C22H18NPCuI's band gap is 2.3 eV. Another example is cadmium tetraphosphide (CdP4), with a band gap of around 1.0 eV. MgTi2(PO5)2 ($E_g$ = 3.37 eV) is a wide-gap material. CeFe4P12 has a band gap of 0.13 eV.